Some typical values of the gap are 4.79 eV for potassium lead chloride, 4.74 eV for samarium oxide chloride (SmOCl), 3.9 eV for stannous chloride (SnCl2), 0.9 eV for Rb4CuSb2Cl12, 1.0 eV for Cs4CuSb2Cl12, 0.7 eV for bismuth tellurium chloride, 8.5 eV for potassium chloride, 2.99 eV for Pb5(VO4)3Cl, 2.83 eV for Cs3Sb0.96Bi1.04Cl9 and 1.35 eV for Cs2WO1.3Cl4.7.